Bi2ZnOB2O6
Energy gap: 3.03 eV

ZnCd2Se3
Energy gap: 1.99 eV

Zn5CdSe6
Energy gap: 2.43 eV

MnZnTe2
Energy gap: 2.0 eV